Bi₂InTaO₇'s band gap is around 2.81 eV.

Ga0.90In0.10Se's band gap is around 1.92 eV.